The conduction band of BaHgGeSe₄ lies 2.49 eV above its valence band. Hg0.316Cd0.684Se is known to have a band gap of approximately 1.03 eV. Hg₃Zr is a metallic conductor, and has no band gap. Mercury oxide (HgO) (Eg = 2.2 eV) is a semiconductor. Mercurous iodide (HgI) exhibits a band gap of approximately 2.37 eV. HgI₂ (tetragonal) possesses a band gap of about 2.13 eV.